Laboratory data

Researchers measured ScOs2 (P63/mmc, hexagonal Laves C14, MgZn2-type, calorimetric) and found that its Debye temperature is 319 K.
Researchers measured SrGa0.8Al0.2Ge (P6/mmm, calorimetric) and found that its Debye temperature is 278 K.